In the laboratory, Mn0.6Mg0.4TiO3 (R-3) shows a unit cell of a = 5.108 Å, c = 14.129 Å.